Take the gap of Ba0.5Sr0.5Nb2O6 to be 3.4 eV. With a gap of around 2.58 eV, Ba₃Sc₂Ag₂Se₂O₅ is a semiconductor. LiBa₂InS₄ possesses a gap of 3.05 eV. Barium borate has a 6.2 eV gap. The gap of Ba2As1.25Bi0.75Se5 is 1.37 eV. BaCu₃GaS₄ is a semiconductor whose gap is about 2.2 eV. For BaCeCuS₃, $E_g$ = 1.8 eV. Ba0.999Eu0.001ClI is an insulator. Its gap is around 6.26 eV. BaCr₂As₂ is a metal, with no gap. Consider BaCoSO, which has a gap of 1.3 eV.